Band gap
- Nb8Cu2O21: 1.65 eV
- NbPtGe: 0 eV
- DyNbO4: 4.93 eV
- Nb3O7F: 3.39 eV
- Cu3NbS3.4Se0.6: 2.44 eV
- AgNb0.35Ta0.65O3: 3.0 eV